Band-gap energy
- BiB2O4F: 4.43 eV
- MoB: 0 eV